Cs3Cu2I5 has a bandgap of around 3.8 eV. ScCu has no bandgap: it is a metal. Li2CuMo2O8 is characterized by a bandgap of 1.54 eV. For Cu2I2Se6, $E_g$ = 1.95 eV. BiCu has a bandgap of 0 eV. It is a metal. Consider Ba(CuSe)2, which has a bandgap of around 1.63 eV.